RbBiS₂ is characterized by a band gap of about 1.36 eV. $E_g$(K₃Rb₃Zn₄Sn₃Se₁₃) = 2.6 eV.